It takes approximately 3.9 eV to lift an electron across the band gap of SrGeOS2. Consider Li0.5Zn0.5Ge1.5Ga0.5N3, which has a band gap of about 3.27 eV.